Some typical values of the energy gap are 2.4 eV for CaTaO2N, 2.71 eV for BiYWO6, 7.56 eV for LiBO2, 3.9 eV for CdTeO3, 2.4 eV for Ce2O3 and 4.43 eV for BaMoO4.